The forbidden gap is 7.1 eV for GaPO4, 1.0 eV for LaMnPO, 2.15 eV for Cu3TiO4, 4.0 eV for LiInO2, 7.6 eV for SrAl12O19 and 1.9 eV for PrZnAsO.